Values from experiment

| formula | linear thermal expansion coefficient [10⁻⁶/K], experimental |
|---|---|
| UNiGe (Pnma, polycrystal, along b, 300 K) | 2 |
| FeS2 (Pa-3, powder, 283 to 338 K) | 8.3 |
| Ti (P63/mmc, polycrystal, along c, 300 K) | 6.51 |
| EuAl2.994Cr0.006B4O12 (R32, 300 to 1073 K) | 6.59 |
| InN (P63mc, in the basal plane, 300 K) | 3.83 |
| NaH3SO5 (Cc, powder, along b, 278 to 304 K) | 44 |
| Ca4.9Nd0.1P3O12F (P63/m, in the basal plane, 298 K) | 9.4 |
| ThN (Fm-3m, 295 to 1173 K) | 7.39 |